RuB₂
Band gap: 0 eV

CeRuSiH
Band gap: 0 eV

CeRu₄P₁₂
Band gap: 0.08 eV

URuSn
Band gap: 0 eV